Eu(CdP)₂ is a semiconductor whose gap is around 1.23 eV. EuNi₂P₂ is a metallic conductor, and has no gap.